CuIn5Te8 exhibits an energy gap of about 0.94 eV. How wide is the energy gap in MoTe2? It's 1.0 eV. Li2TeS3's energy gap is approximately 1.95 eV. The energy gap of AgBiTe2 is approximately 0.3 eV. Sc6FeTe2 is a metal ($E_g$ = 0 eV). GaTe0.6Se0.4 is characterized by an energy gap of 1.78 eV. ZnTe is a semiconductor. Its energy gap is 2.26 eV. MgTe has an energy gap of approximately 3.5 eV. The energy gap of Mo3Tc is 0 eV, as it is metallic. Tc2Zr has an energy gap of 0 eV. It is a metal.